The band gap is 5.3 eV for BaZrO₃ and 0.78 eV for SnZr0.58Ti0.42Se3.